Pb5(VO4)3Cl exhibits a band gap of 2.99 eV.

For samarium oxide chloride (SmOCl), Eg = 4.74 eV.

For Cs2SnI5.28Cl0.72, Eg = 1.38 eV.

Bi3O4Cl is a semiconductor whose band gap is 2.8 eV.

What is the band gap of diyttrium trichloride? It is about 1.14 eV.

For table salt, the band gap is 8.7 eV.

For iron(III) oxychloride, the band gap is around 1.9 eV.

For Cd4P2Cl3, Eg = 2.21 eV.

RbZn2BO3Cl2 is an insulator. Its band gap is about 6.26 eV.

The band gap of niobium(V) chloride is approximately 2.7 eV.